Some typical values of the band gap are 4.42 eV for Zn₄B₆O₁₂Se, 0 eV for MnB₂, 0 eV for B₂Ir₃La, 0 eV for YRh₃B, 0.3 eV for YbB₆ and 0 eV for TaB.